Another example is Cs2PtI6, with a band gap of 1.3 eV. Tl6SeI4 is a semiconductor with a band gap of around 1.86 eV. What is the band gap of Cs2TeI6? It is around 1.5 eV. CsNiI3 is a semiconductor. Its band gap is around 1.47 eV. Rb2PtI6 is a semiconductor whose band gap is 1.33 eV. For SbI3, Eg = 2.3 eV.